The accepted value for the band gap of BaFe1.79Se3 is approximately 0.3 eV.

The accepted value for the band gap of ytterbium ferrite is about 2.1 eV.

Take the band gap of holmium ferrite (HoFeO₃) to be 2.07 eV.

How wide is the band gap in NaFe(WO₄)₂? It's 2.3 eV.

CeFe₂Ge₂ is a metallic conductor, and has no band gap.

With a band gap of about 2.58 eV, lithium iron(III) diphosphate is a semiconductor.